The band gap in Hg₃Se₂Br₂ amounts to about 2.22 eV. Take the band gap of LiEuPSe₄ to be 2.0 eV. Ag₂BaSiSe₄ has a 1.83 eV band gap. Consider K₂EuSiSe₅, which has a band gap of about 2.0 eV. Bi2Te2.1Se0.9 possesses a band gap of 0.33 eV. What is the band gap of Pb0.6Ge0.4Se? It is 0.4 eV. Molybdenum(IV) selenide (MoSe₂) is characterized by a band gap of about 1.1 eV. BaZn(SeO₃)₂ is a wide-gap material whose band gap is 3.8 eV. Going from Ba₄Ga₄SnSe₁₂ to CsCdTbSe₃, the band gap rises from 2.16 eV to 2.67 eV.